[experimental] CaB6 (Pm-3m, 13 K): highest zone-centre phonon = 1290 cm⁻¹
[experimental] ZnO (P63mc, the silent B1 mode, at 10 K, by inelastic neutron scattering, on a single crystal): highest zone-centre phonon = 552 cm⁻¹
[experimental] SnO2 (P42/mnm): highest zone-centre phonon = 781 cm⁻¹
[experimental] LiBr (Fm-3m, film): highest zone-centre phonon = 170 cm⁻¹
[experimental] Ti3SiC2 (P63/mmc): highest zone-centre phonon = 673 cm⁻¹
[experimental] FeCr2S4 (Fd-3m, cubic spinel): highest zone-centre phonon = 380 cm⁻¹
[experimental] SrTiO3 (Pm-3m, cubic perovskite, 300 K): highest zone-centre phonon = 546 cm⁻¹
[experimental] MgSO4 (Pnma, powder): highest zone-centre phonon = 1260 cm⁻¹
[experimental] SrC2 (I4/mmm, powder): highest zone-centre phonon = 1850 cm⁻¹
[experimental] Cs2SiF6 (Fm-3m, powder): highest zone-centre phonon = 723 cm⁻¹